Bandgap
- Li4CdSn2S7: 2.59 eV
- La4Ge3S6O6: 3.67 eV
- Y4Si3S12: 2.5 eV
- BaBiBS4: 2.34 eV
- BaCeCuS3: 1.8 eV
- Cu2CdGeS2.4Se1.6: 1.75 eV
- AgBi3S5: 0.6 eV
- K2BaP2S6: 4.1 eV
- Pb14As6S23: 1.38 eV
- KLaGeS4: 3.4 eV